Table 7. Band-gap energy of some solids
Material	$E_g$ (eV)
LaIn3	0
LaCd3P3	0.73
LaBS3	3.18
Ge5Ir3La2	0
La3Se4Cl	1.75
La2NiO4	4.0